Band gap
- K2V3O8: 0.5 eV
- K2TiCu2S4: 2.04 eV
- KHfCuS3: 1.7 eV
- KSnAs: 0.65 eV
- K2PdBr4: 1.82 eV
- K3Rb3Zn4Sn3Se13: 2.6 eV